What is the forbidden gap of C₃₀H₃₈N₂O₂S₂? It is 2.52 eV. CaTiO₃ has a forbidden gap of approximately 3.5 eV.